CuYO₂ is a wide-gap material with a bandgap of about 3.5 eV.

Consider BeAl₂O₄, which has a bandgap of around 9.0 eV.

How wide is the bandgap in Mn₂O₃? It's 0.45 eV.

SrNb₂V₂O₁₁'s bandgap is 2.01 eV.

What is the bandgap of BaZr0.8Sn0.2O3? It is around 4.5 eV.

For Sr₂Sb₂O₇, $E_g$ = 4.0 eV.

What is the bandgap of ZnRh₂O₄? It is around 2.2 eV.

It takes around 4.3 eV to lift an electron across the bandgap of PbSeO₄.

VO₂ has a 0.65 eV bandgap.

SiO₂ has a bandgap of about 9.0 eV.